Reported measurements

- HfSe2 (P-3m1): temperature coefficient of the band gap, 140-300 K: value (experimental) -0.32 meV/K